What is the energy gap of Re2B? It has none, as it is a metal.

What is the energy gap of La4Re6O19? It has none, as it is a metal.

Consider ReSi1.75, which has an energy gap of about 0.15 eV.

The energy gap of Re3Si5Y2 is 0 eV, as it is metallic.